Values from experiment

## Ta (Im-3m, by positron annihilation)
Measured results
vacancy formation energy: 2.9 eV

## V (Im-3m, by positron annihilation)
Measured results
vacancy formation energy: 2.07 eV